Cu2CdGeS2.4Se1.6
Bandgap: 1.75 eV

UCuSn
Bandgap: 0 eV